FeGa2.466Al0.534
Gap: 0.35 eV

PbFe₁₂O₁₉
Gap: 2.3 eV